The valence and conduction bands of PbTa₄O₁₁ are separated by 3.8 eV. MnV₂O₆'s gap is 1.31 eV. Going from Sr₂V₂Se₃O₁₃ to Bi₂Ti₂O₇, the gap rises from 2.96 eV to 3.0 eV.